Zn2PN3 is characterized by a band gap of around 3.7 eV.

CoPS has a band gap of around 0.4 eV.

E_g(RbPbPSe4) = 2.07 eV.

TlDyP2Se6 exhibits a band gap of 2.03 eV.

What is the band gap of AsHfOs? It has none, as it is a metal.

With a band gap of 1.2 eV, OsP2 is a semiconductor.